| Crystal | Energy gap (eV) |
|---|---|
| Ag0.5Ga0.5Ge0.5Se2 | 1.86 |
| LiGaSe₂ | 3.57 |